Band-gap energy
- In0.82Ga0.18As: 0.54 eV
- AgIn5Se8: 1.1 eV
- NaInSnS4: 2.4 eV
- Ti2InN: 0 eV
- In0.99Ga0.01As: 0.41 eV
- Ca5In2Sb6: 0.64 eV
- Ga1.04In0.96P2: 1.9 eV
- In2Se3 (R3m): 1.35 eV
- Ga0.917In0.083As0.079Sb0.921: 0.62 eV
- Ga0.2In0.8Sb: 0.23 eV